Sr2ScO3F is an insulator with a band gap of around 5.38 eV. Going from lanthanum trifluoride to sodium fluoride, the band gap rises from 9.7 eV to 11.5 eV. Another example is lutetium lithium fluoride, with a band gap of 11.0 eV. The accepted value for the band gap of rubidium calcium trifluoride is 10.9 eV. The band gap in nickel difluoride amounts to 9.0 eV. EuCu2SiS4 is characterized by a band gap of 2.36 eV. With a band gap of 1.7 eV, Eu2CuO4 is a semiconductor. EuIr2 has no band gap: it is a metal. EuCu2SnSe4 (Eg = 1.55 eV) is a semiconductor.